MgB₇
Band-gap energy: 1.9 eV

TbB₁₂
Band-gap energy: 0 eV

YNi₄B
Band-gap energy: 0 eV

YB₄
Band-gap energy: 0 eV

Cr₃B₂
Band-gap energy: 0 eV

RuB₂
Band-gap energy: 0 eV

Ga0.997B0.003Se
Band-gap energy: 1.96 eV

B₂Ru₃Th
Band-gap energy: 0 eV

La(CoB)₂
Band-gap energy: 0 eV

Ga0.995B0.005Se
Band-gap energy: 1.96 eV